Cs(SbS2)2 is a semiconductor. Its gap is about 2.05 eV. RhAsSb is characterized by a gap of 0.4 eV. Sn2SbSe2I3 has a 1.22 eV gap. With a gap of 1.0 eV, Cs4CuSb2Cl12 is a semiconductor. The gap of SrOs4Sb12 is 0 eV, as it is metallic. USb has a gap of 0 eV. It is a metal.